| Crystal | E_g (eV) |
|---|---|
| ThNCl | 3.79 |
| CsAgCl₂ | 4.17 |
| CrOCl | 2.8 |
| CsSnCl₃ | 2.8 |